YCuOSe
Bandgap: 2.58 eV

AgYSiS4
Bandgap: 3.18 eV

Y3Os4Ge13
Bandgap: 0 eV

YBa2Cu3O6
Bandgap: 1.7 eV

yttrium monosilicate (Y2SiO5)
Bandgap: 6.69 eV

MgY2S4
Bandgap: 2.38 eV

yttrium sesquichloride
Bandgap: 1.14 eV

Y4Si3S12
Bandgap: 2.5 eV

yttrium orthoniobate (YNbO4)
Bandgap: 4.4 eV

Pt2Y3
Bandgap: 0 eV